| Crystal | E_g (eV) |
|---|---|
| ZnGeN2 | 3.3 |
| RbBiGeS4 | 2.23 |
| La2Rh3Ge5 | 0 |
| Na2SrGeS4 | 3.8 |
| SrGeO3 (Pm-3m) | 2.7 |
| CsGeI3 | 1.6 |